CeIn2Ni9 is a metal (Eg = 0 eV). LaNi2 has a band gap of 0 eV. It is a metal. Barium nickel tungstate has a band gap of around 3.2 eV. SrNi2P2 is a metal, with no band gap. Cu0.9Ni0.1 is a metal (Eg = 0 eV). For nickel thiogallate, the band gap is 1.5 eV. For ScNiSb, Eg = 0.38 eV. Rb1.56Ni0.78Ti7.22O16 exhibits a band gap of 2.45 eV. Eg(Ni2Mo3O8) = 1.7 eV. NbNi2Ga is metallic, so its band gap is 0 eV.